Copper indium ditelluride (CuInTe2) has a band gap of 0.95 eV.

Take the band gap of Cu0.88Ag0.1InTe2 to be 0.96 eV.

Eg(CuBiSeCl2) = 1.33 eV.

What is the band gap of CuRhO2? It is 1.9 eV.

Cu0.8Ni0.2 is a metal (Eg = 0 eV).

Cu2CdGeS1.6Se2.4 is a semiconductor. Its band gap is around 1.61 eV.